Laboratory data

| composition | electron mass [m_e], experimental |
|---|---|
| ZrNiSn0.97Sb0.03 (F-43m, doped, half-Heusler, longitudinal) | 4.8 |
| BiI (C2/m, 2.6e+18 carriers per cm³, in the basal plane) | 0.15 |
| Bi2Te3 (R-3m, rhombohedral tetradymite, in the basal plane) | 0.06 |
| CdAs2 (I4122, along c) | 0.15 |